What is the gap of Li2PbGeS4? It is around 2.41 eV.

Li2HfTeO6's gap is approximately 3.98 eV.

LiInO2 (Eg = 4.0 eV) is a wide-gap material.

The conduction band of LiGaGe2Se6 lies approximately 2.64 eV above its valence band.

How wide is the gap in LiZnN? It's around 1.98 eV.

Eg(Li2CoSn3S8) = 1.36 eV.

The gap in Li6PS5Cl amounts to around 3.88 eV.

Li is a metallic conductor, and has no gap.

The gap in LiF amounts to 13.7 eV.

Consider La2O2SO4, which has a gap of 5.3 eV.